Some typical values of the band gap are 0.15 eV for Bi2Te3, 0.22 eV for Cd0.2945Hg0.7055Te, 0.3 eV for TmTe, 0.89 eV for Cu0.55Ag0.4InTe2, 1.2 eV for Ce2Te3 and 1.72 eV for Cd0.9Be0.1Te.